| Crystal | Energy gap (eV) |
|---|---|
| Na2Ta4O11 | 4.3 |
| gadolinium aluminate (GdAlO3) | 7.08 |
| praseodymium orthovanadate (PrVO4) | 3.06 |
| Bi4O5I2 | 2.18 |